Band-gap energy
- RbAgSe4: 1.58 eV
- PtBiSe: 0 eV
- Pd4Se: 0 eV
- lanthanum monoselenide (LaSe): 0 eV
- Ga2Se3 (sphalerite): 1.98 eV
- Tl0.9In0.9Sn0.1Se2: 1.66 eV